The bandgap is 0 eV for PtTa and 0 eV for Ga2SnTa5.